As measured, Mn7SiO12 (I41/acd) is found to have a unit cell of a = 9.427 Å, c = 18.695 Å, 10.38 Å³ per atom. V2ZnPbO7 (P21/c) was studied experimentally, and its unit cell equals 13.04 Å³ per atom. LiGeBO4 (I-4) was studied experimentally, and its unit cell equals a = 4.502 Å, c = 6.901 Å, 9.99 Å³ per atom. As measured, TiPbO3 (P4mm, 90 K) is found to have a unit cell of a = 3.895 Å, c = 4.171 Å, 12.66 Å³ per atom. C9H7ClN2O2 (P-1, 295 K) was studied experimentally, and its unit cell equals 11.33 Å³ per atom. TlV2AgO6 (C2/c) was studied experimentally, and its unit cell equals a = 10.736 Å, b = 10.227 Å, c = 5.83 Å. CuN4S4Cl2 (Pnma) was studied experimentally, and its unit cell equals a = 18.832 Å, b = 6.586 Å, c = 6.683 Å, 18.84 Å³ per atom. EuB2Rh3 (P6/mmm) was studied experimentally, and its unit cell equals a = 5.601 Å, c = 2.906 Å, 13.16 Å³ per atom. As measured, BaGe3 (P63/mmc, powder, 293 K) is found to have a unit cell of a = 6.829 Å, c = 5.03 Å. As measured, HfOsP (P-62m, powder) is found to have a unit cell of a = 6.417 Å, c = 3.792 Å. As measured, NaC (I41/acd) is found to have a unit cell of a = 6.743 Å, c = 12.674 Å, 18.01 Å³ per atom. As measured, NbFeF6 (R-3) is found to have a unit cell of a = 5.394 Å, c = 14.146 Å, 14.85 Å³ per atom. As measured, NaZn4Sb3 (P63/mmc, 295 K) is found to have a unit cell of a = 4.436 Å, c = 23.416 Å, 24.94 Å³ per atom. FeNiPt2 (P4/mmm) was studied experimentally, and its unit cell equals c = 3.641 Å. As measured, C3H4ON (P21/c, 100 K) is found to have a unit cell of 9.13 Å³ per atom. Yb5Ge3 (P63/mcm) was studied experimentally, and its unit cell equals a = 8.413 Å, c = 6.474 Å, 24.80 Å³ per atom.